Forbidden gap
- CePt2Si2: 0 eV
- CsPbBr2Cl: 2.57 eV
- Hg3Se2Cl2: 3.2 eV
- CsCdCl3: 4.75 eV